Some typical values of the energy gap are 3.2 eV for barium nickel tungstate (Ba2NiWO6), 9.0 eV for nickel(II) fluoride, 1.75 eV for NiOOH, 0 eV for YbNi2, 0 eV for nickel trialuminide, 0.22 eV for MgTi(NiSb)2, 0 eV for scandium nickel borocarbide (ScNi2B2C), 0 eV for Ni3Bi2S2, 0.2 eV for NdNiO3 and 0 eV for CeNiGe3.